The band gap in Sr2ZnGe2O7 amounts to around 4.31 eV. YAG is an insulator with a band gap of 6.5 eV. Lithium iridate is known to have a band gap of about 0.34 eV. Ca3Mn2O7 is characterized by a band gap of 1.29 eV.